Band gap
- Bi0.3Sb1.7Te3: 0.2 eV
- Cu2.95SbSe4: 0.29 eV
- IrSb2: 0.98 eV
- Cs3Bi1.34Sb0.66Br9: 2.49 eV